## MoS2 (P63/mmc, monolayer, 1H monolayer)
Experimental results
in-plane stiffness: 171 N/m

## MoS2 (P63/mmc, monolayer, monolayer MoS2)
Experimental results
in-plane stiffness: 180 N/m